RbTaGeS₅ has an energy gap of around 1.92 eV.

Nb₂PdS₅ is a metallic conductor, and has no energy gap.

The accepted value for the energy gap of NaZrCuS₃ is 1.4 eV.

The energy gap is 4.2 eV in cadmium aluminum sulfide, against 1.41 eV in SnS0.34Se1.66.

The conduction band of AgYSiS₄ lies about 3.18 eV above its valence band.

The energy gap of thallium pentasulfide is around 1.5 eV.

The energy gap of SnC₂(SN)₂ is about 3.37 eV.

The energy gap in Zn0.07Cd0.93S amounts to 2.5 eV.

Na₂In₂SiS₆ possesses an energy gap of around 3.27 eV.